The bandgap is 3.42 eV for ZnAl₂S₄, 2.78 eV for Zn0.24Ga0.76N0.76O0.24, 1.07 eV for Cs₂ZnGe₃Te₈, 2.2 eV for Cu₂ZnSiSe₄, 0 eV for Cu0.7Zn0.3, 4.75 eV for ZnI₂, 7.0 eV for ZnF₂, 0.56 eV for ZnSb, 2.5 eV for Ag₂ZnGeS₄ and 1.28 eV for ZnCr₂Se₄.